Band gap
- Rb4CuSb2Cl12: 0.9 eV
- Cu2Se: 1.2 eV
- K2Cu2GeS4: 2.3 eV
- CuIn5Te8: 0.94 eV
- EuErCuSe3: 1.79 eV
- CeCu3Al2: 0 eV